CsZnErSe3 possesses a band gap of 2.63 eV. The valence and conduction bands of zinc phosphide are separated by 1.5 eV. The band gap in Ca(ZnSb)2 amounts to about 0.26 eV. The conduction band of zinc carbodiimide lies 4.32 eV above its valence band.